Gap
- Ba0.42Sr0.58Si2: 1.17 eV
- SrRu2As2: 0 eV
- Rh4Sn13Sr3: 0 eV
- Li2SrGeS4: 3.75 eV
- SrPt2Bi2: 0 eV
- SrZn2P2: 1.7 eV